Cobalt iodate's band gap is approximately 3.7 eV. Co₃Si is a metallic conductor, and has no band gap. BaCo₂As₂ is a metal, with no band gap. The band gap of LuCo₃B₂ is 0 eV, as it is metallic. Bi₁₂O₁₅Cl₆ is a semiconductor whose band gap is 2.54 eV. Cs₂AgTlCl₆ ($E_g$ = 1.96 eV) is a semiconductor. Pb₂Pd(SeO₃)₂Cl₂'s band gap is around 1.96 eV. Hg₃Bi₂S₂Cl₈ is a wide-gap material whose band gap is 3.26 eV. Take the band gap of CuBiSeCl₂ to be approximately 1.33 eV. $E_g$(Rb₂ZrCl₄Br₂) = 3.78 eV.